Table 7. Band gap of some solids
Material	$E_g$ (eV)
CuGaSSe	2.08
SrFBiS2	1.07
TaCuS3	1.24
HgSO4	4.13
CuGa0.95In0.05S2	2.41
Pb2P2S6	2.57